Ba2InSbSe5 (E_g = 1.92 eV) is a semiconductor. InTlSnS4 exhibits a band gap of around 1.8 eV. The conduction band of AgInSnSe4 lies around 0.94 eV above its valence band. In0.14Ga0.86Sb (E_g = 0.55 eV) is a semiconductor.